{"formula": "SrHfO3 (Pm-3m, powder, 295 K): Volume of the (Sr,Ba)O12 polyhedron (five sixths of the cubic cell) at room temperature in cubic Sr0.2Ba0.8HfO3, i.e. with 80% of the Sr of SrHfO3 replaced by Ba; an absolute volume, which rises with Ba content", "source": "experimental", "value [A^3]": 59.795}
{"formula": "YVO3 (Pnma, powder, 5 K): Cell volume (four formula units) of YVO3 with G-type antiferromagnetic order at 5 K; it is smaller than the 223.742 A^3 measured with C-type order at 85 K, where the orbital order also differs", "source": "experimental", "value [A^3]": 223.36}
{"formula": "Te2Pd (P-3m1, powder): Unit-cell volume (one PdTe2) under a hydrostatic pressure of 7.95 GPa at room temperature, down from 72.957 A^3 at zero pressure", "source": "experimental", "value [A^3]": 66.48}
{"formula": "Fe3Sn2 (R-3m, 295 K): Volume of the hexagonal cell (six formula units) of R-3m Fe3Sn2 under a hydrostatic pressure of 1 GPa at room temperature", "source": "experimental", "value [A^3]": 483.6}
{"formula": "LaNbO4 (C2/c, polycrystal, 96% dense): Unit-cell volume (4 formula units) of the monoclinic phase of LaNbO4 with 25% of Nb replaced by As, at room temperature, where it coexists with about 35 vol% of the tetragonal polymorph (undoped: 332.79 A^3)", "source": "experimental", "value [A^3]": 332.9}
{"formula": "LaGaO3 (R-3c): Volume of one GaO6 octahedron in R-3c LaGaO3 at a hydrostatic pressure of 8.127 GPa; absolute value, down from 10.066 A^3 at 2.356 GPa", "source": "experimental", "value [A^3]": 9.782}
{"formula": "MgSiO3 (R-3, polycrystal): Ambient volume of the hexagonal cell (6 formula units) of ilmenite-type Mg0.46Fe1.04Si0.49O3, in which Fe3+ replaces about half of the Si and half of the Mg. This is the volume itself, not a change: Fe enlarges the cell, to midway between pure MgSiO3 and Fe2O3", "source": "experimental", "value [A^3]": 282.8}
{"formula": "MgTi2O5 (Cmcm): Volume of the conventional cell (four formula units) at a hydrostatic pressure of 7.51 GPa, down from 363.60 A^3 at zero pressure", "source": "experimental", "value [A^3]": 348.73}
{"formula": "Al2SiO5 (P-1, powder, 300 K): Unit-cell volume of kyanite (four formula units) at 9.6 GPa hydrostatic pressure, down from 292.33 A^3 at ambient pressure", "source": "experimental", "value [A^3]": 279.41}
{"formula": "Sn (Im-3m, polycrystal, 295 K): Volume of the two-atom cubic cell of bcc Sn at 76 GPa and room temperature, from a Birch-Murnaghan fit referred to 76 GPa of data from 76 to 230 GPa", "source": "experimental", "value [A^3]": 33.46}
{"formula": "ZnCl2 (Pna21): Measured volume of four formula units (one cell) of ZnCl2 in the I-42d (α) form, against 303.59 A^3 for four formula units in the Pna21 (δ) form", "source": "experimental", "value [A^3]": 301.46}
{"formula": "Pt (Fm-3m, polycrystal, 300 K): Zero-pressure volume of the four-atom fcc cell of Pt with 18 at.% Fe substituted, at 300 K, from a third-order Birch-Murnaghan fit to diffraction data up to 40 GPa (the volume itself, not a change; smaller than pure Pt's)", "source": "experimental", "value [A^3]": 59.14}
{"formula": "LaGaO3 (R-3c): Volume of one LaO12 polyhedron (volume per formula unit less the GaO6 octahedron) in R-3c LaGaO3 at a hydrostatic pressure of 2.356 GPa, just above the transition from Pbnm", "source": "experimental", "value [A^3]": 48.024}
{"formula": "MnAs (Pnma, film, 318 K): Unit-cell volume (four formula units) of orthorhombic Pnma MnAs at 318 K in a film held in tension in the (001) plane by its substrate (stress below 0.1 GPa). Unstrained bulk has 134 A^3, so in-plane tension expands the cell", "source": "experimental", "value [A^3]": 135.3}
{"formula": "MnS2 (Pa-3, powder, 10 K): Volume of the four-formula-unit cell of MnS2 in the type-III antiferromagnetic state at 10 K, down from 225.7354 A^3 in the cubic paramagnet (disordered high-spin moments) at 55 K (the change includes thermal contraction from 55 to 10 K)", "source": "experimental", "value [A^3]": 225.53}
{"formula": "Ti (P63/mmc, polycrystal, 300 K): Volume of the three-atom cell of Ti after the change from hcp to omega (P6/mmm), at 300 K and ambient pressure (the two-atom hcp cell of the same material is 35.348 A^3, so omega is about 1.4% smaller per atom)", "source": "experimental", "value [A^3]": 52.3}
{"formula": "TiB2 (P6/mmm, film): Measured unit cell volume (one formula unit) of a TiB2 coating with Al on about 12% of the Ti sites (Ti0.29Al0.04B0.67, 4 at.% Al); an absolute volume, which falls as more Al is added", "source": "experimental", "value [A^3]": 25.646}
{"formula": "BaTiO3 (P4mm, polycrystal, 97% dense): Tetragonal unit-cell volume with 30% of Ba replaced by Sr, down from 64.43 A^3 in undoped BaTiO3", "source": "experimental", "value [A^3]": 62.65}
{"formula": "NbPO5 (Pnma): Unit-cell volume of the tetragonal P4/n polymorph of NbPO5, for a cell of two formula units (the value in that phase itself; it is denser than the Pnma phase)", "source": "experimental", "value [A^3]": 167.42}
{"formula": "ReO3 (Pm-3m, powder, 280 K): Volume of the hexagonal unit cell (two formula units) of the P6322 polymorph of ReO3 at 280 K, recovered to ambient pressure", "source": "experimental", "value [A^3]": 92.105}
{"formula": "VSe2 (P-3m1, powder, 295 K): Volume per formula unit of 1T-VSe2 compressed to 12.2 GPa at room temperature, down from 59.296 A^3 at 0.2 GPa", "source": "experimental", "value [A^3]": 50.739}
{"formula": "Zr (P63/mmc, polycrystal, 298 K): Volume of the two-atom cell of hcp Zr compressed to 5.34 GPa at 298 K, down from 46.57 A^3 at zero pressure", "source": "experimental", "value [A^3]": 44.2}